Measured properties

Measurements on As4S4 (P21/c, powder, realgar (alpha-As4S4), monoclinic, 303 K) yield a unit cell of a = 9.33 Å, b = 13.57 Å, c = 6.59 Å.

Measurements on Sr2LuNbO6 (P21/c, powder) yield a unit cell of a = 5.78 Å, b = 5.81 Å.

Measurements on C4H3O4Cl (P21/c, 180 K) yield a unit cell of 12.6 Å³ per atom.

Measurements on KLu3F10 (P63mc, 293 K) yield a unit cell of a = 8.04 Å, c = 13.15 Å, 13.2 Å³ per atom.

By experiment, one obtains for C4H8N2OS (P21/c, 298 K) a unit cell of a = 5.08 Å, b = 14.34 Å.

By experiment, one obtains for DyCuSeO (P4/nmm) a unit cell of a = 3.89 Å.

Measurements on CaHClO (P63mc) yield a unit cell of a = 3.86 Å, c = 9.9 Å.

By experiment, one obtains for SmMnSi (P4/nmm, powder) a unit cell of a = 4.05 Å, c = 7.25 Å.

Measurements on LiNi2Sn (Fm-3m) yield a unit cell of a = 5.96 Å, 13.3 Å³ per atom.

Measurements on Li3Al2 (R-3m, powder) yield a unit cell of a = 4.48 Å, c = 14.18 Å.

By experiment, one obtains for Bi2Pt (Pa-3) a unit cell of a = 6.7 Å, 25.1 Å³ per atom.

By experiment, one obtains for BaDy2Te4 (Pnma) a unit cell of a = 13.66 Å, b = 4.45 Å, c = 16.15 Å, 35.1 Å³ per atom.

Measurements on Li6PO5Cl (F-43m) yield a unit cell of a = 8.22 Å.

By experiment, one obtains for Be2BH3O5 (P63) a unit cell of a = 4.43 Å, c = 10.64 Å.

By experiment, one obtains for Nb2P0.38As0.62C (P63/mmc, 293 K) a unit cell of a = 3.31 Å, c = 11.78 Å.

By experiment, one obtains for NaNbF6 (Fm-3m, powder) a unit cell of a = 8.26 Å.

Measurements on Cr3Ir (Pm-3n, powder, 298 K) yield a unit cell of a = 4.68 Å.

Measurements on Ca2GaTaO6 (P21/c, powder) yield a unit cell of a = 5.43 Å, b = 5.51 Å.

By experiment, one obtains for CaSi2 (P-3m1) a unit cell of a = 3.85 Å, c = 5.2 Å, 22.3 Å³ per atom.

Measurements on SrMn0.925Sb0.075O3 (C2/c, monoclinically distorted 6H perovskite, 1.5 K) yield a unit cell of a = 5.46 Å, b = 9.43 Å, c = 13.5 Å.

By experiment, one obtains for LiH2N (I-4) a unit cell of a = 5.04 Å, c = 10.28 Å, 8.2 Å³ per atom.

By experiment, one obtains for CsCa0.98Tm0.02Cl3 (Pm-3m) a unit cell of a = 5.4 Å.

Measurements on BaTiCu4P4O17 (P4212, tetragonal square-cupola structure) yield a unit cell of a = 9.6 Å, c = 7.12 Å.

Measurements on SrFeF5 (P21/c) yield a unit cell of 13.5 Å³ per atom.

Measurements on Ag3Sb (Pmm2) yield a unit cell of a = 3.01 Å, b = 4.83 Å, c = 5.21 Å.

By experiment, one obtains for GaMo3 (Pm-3n, 2 K) a unit cell of a = 4.94 Å, 15.1 Å³ per atom.

Measurements on Mn6ZnInN2 (Pm-3m, 10 K) yield a unit cell of a = 3.95 Å.

Measurements on K7NbAs4 (Pmn21) yield a unit cell of a = 10.19 Å, c = 8.31 Å.

Measurements on Na0.9572Co0.95Fe0.05O2 (R-3m) yield a unit cell of a = 2.89 Å, c = 15.64 Å.

Measurements on TlCuS (P4/nmm) yield a unit cell of a = 3.92 Å, c = 8.12 Å.

Measurements on SiO2 (P213) yield a unit cell of a = 7.16 Å, 15.3 Å³ per atom.

Measurements on K3GaF6 (Fm-3m) yield a unit cell of a = 8.66 Å, 16.3 Å³ per atom.